Another example is La(OH)SO4, with a forbidden gap of 5.18 eV.

Lanthanum vanadium trioxide (LaVO3) is known to have a forbidden gap of about 1.1 eV.

Another example is La2Mn2Se2O3, with a forbidden gap of 1.38 eV.

Lanthanum manganese oxide's forbidden gap is 1.1 eV.